Band gap
- zirconium diiodide (ZrI2): 0.1 eV
- zirconium monosulfide (ZrS): 0 eV
- OV3Zr3: 0 eV
- zirconium nitride (ZrN): 0 eV
- Zr0.75Nb0.25B2: 0 eV
- Zr3Sn: 0 eV